The bandgap is 1.8 eV for NaRhO2, 0 eV for Zr75Rh25, 0 eV for LaRh2As2 and 0 eV for ScRh2.